The conduction band of Al2CdSe4 lies 2.95 eV above its valence band. HfNi2Al has a band gap of 0 eV. It is a metal. With a band gap of around 6.5 eV, SrAl2O4 is an insulator. Consider CuAl0.5Ga0.5O2, which has a band gap of around 2.84 eV. For Ta3Al, the band gap is zero. The band gap of AgAlSe2 is about 2.55 eV. YbCuAl is a metal, with no band gap. The accepted value for the band gap of CuAlBr2Cl2 is 4.39 eV. Ti4AlN3 has no band gap: it is a metal. What is the band gap of YbAl2? It has none, as it is a metal.